The band gap is 0.55 eV for In0.14Ga0.86Sb and 0.26 eV for TmNiSb.